CoGe is a metal, with no bandgap. IrGe is a metal, with no bandgap. K2FeGe3Se8 has a bandgap of 1.95 eV. FeGe2 is a metal ($E_g$ = 0 eV). CeFeGe3 is a metal, with no bandgap. For Li2SrGeS4, the bandgap is approximately 3.75 eV. The bandgap in Pb0.94Ge0.06Se amounts to approximately 0.28 eV. The valence and conduction bands of Ag2GeO3 are separated by 1.8 eV. With a bandgap of 2.29 eV, Cu0.635Ga0.62Ge0.375S2 is a semiconductor. For Ti5Ge3, the bandgap is zero.